Take the band gap of ScNb(PbO3)2 to be 3.2 eV. Another example is Na0.5Bi2.5Nb2O9, with a band gap of 3.46 eV. NiNb3S6 is metallic, so its band gap is 0 eV. AgNb0.35Ta0.65O3 is characterized by a band gap of around 3.0 eV. Pb2Nb2Se4O15 is a wide-gap material. Its band gap is around 3.15 eV. Take the band gap of strontium bismuth niobate to be approximately 3.43 eV.